Reported measurements

NaCoO2 (R-3m, powder) was studied experimentally, and its highest zone-centre phonon equals 586 cm⁻¹.
As measured, ScF3 (Pm-3m, powder) is found to have a highest zone-centre phonon of 520 cm⁻¹.
CuFeO2 (R-3m, delafossite 3R rhombohedral, 300 K) was studied experimentally, and its highest zone-centre phonon equals 692 cm⁻¹.
As measured, ErMnO3 (P63cm, polycrystal, 300 K) is found to have a highest zone-centre phonon of 683 cm⁻¹.
CuIr2S4 (Fd-3m, cubic spinel (metallic), 300 K) was studied experimentally, and its highest zone-centre phonon equals 403 cm⁻¹.
As measured, Zr0.294Hf0.706SiO4 (I41/amd) is found to have a highest zone-centre phonon of 1017 cm⁻¹.
As measured, La2MnNiO6Pb0.1 (P21/c, 300 K) is found to have a highest zone-centre phonon of 678 cm⁻¹.
CuAs2O4 (P42/mbc, tetragonal trippkeite (schafarzikite type), 295 K) was studied experimentally, and its highest zone-centre phonon equals 806.4 cm⁻¹.
As measured, BaMnO3 (P63mc, 295 K) is found to have a highest zone-centre phonon of 660 cm⁻¹.
MnBiO3 (C2/c, 300 K) was studied experimentally, and its highest zone-centre phonon equals 637.4 cm⁻¹.
Na3AlH6 (P21/c) was studied experimentally, and its highest zone-centre phonon equals 1556 cm⁻¹.
Fe(HO)2 (P-3m1, powder, 295 K) was studied experimentally, and its highest zone-centre phonon equals 3624 cm⁻¹.
As measured, Pb2WO5 (C2/m, powder) is found to have a highest zone-centre phonon of 923 cm⁻¹.
As measured, KNaWO2F4 (P4/nmm) is found to have a highest zone-centre phonon of 991 cm⁻¹.
As measured, Ni3S4 (Fd-3m, film) is found to have a highest zone-centre phonon of 380 cm⁻¹.
As measured, LuVO4 (I41/amd) is found to have a highest zone-centre phonon of 899 cm⁻¹.
As measured, C4H3FeO4P (Cc, powder) is found to have a highest zone-centre phonon of 2353 cm⁻¹.
K4HgP2 (R-3m, powder) was studied experimentally, and its highest zone-centre phonon equals 341 cm⁻¹.
Na2PdC2 (P-3m1, powder) was studied experimentally, and its highest zone-centre phonon equals 1862 cm⁻¹.
Al0.89B2 (P6/mmm, 300 K) was studied experimentally, and its highest zone-centre phonon equals 981 cm⁻¹.
Mg2Si (Fm-3m, 300 K) was studied experimentally, and its highest zone-centre phonon equals 266.9 cm⁻¹.
As measured, NaCr(SiO3)2 (C2/c, powder, 295 K) is found to have a highest zone-centre phonon of 1055 cm⁻¹.
NbAs (I41md, body-centred tetragonal, non-centrosymmetric (C4v), 300 K) was studied experimentally, and its highest zone-centre phonon equals 275 cm⁻¹.
As measured, LiFeAs (P4/nmm, tetragonal 111-type, 300 K) is found to have a highest zone-centre phonon of 328 cm⁻¹.